Table 7. Bandgap of some solids
Material	$E_g$ (eV)
C22H22N2O2S2	2.73
K2HC3N3O3	4.94
EuC4O4	2.64
Ti3SiC2	0
MoC	0
YPd2B2C	0
C18H42Bi2I9N3	2.02
CH4N2O	6.18
V2GeC	0
Y2FeC4	0